CrCl₃ has a wider band gap (3.0 eV) than CsSnBr2.01Cl0.99 (2.1 eV). CsMgCl₃ exhibits a band gap of 8.5 eV. With a band gap of approximately 1.89 eV, BiSCl is a semiconductor. SnCl₂ is characterized by a band gap of approximately 3.9 eV. Hg₂Cl₂ is a wide-gap material whose band gap is approximately 3.5 eV.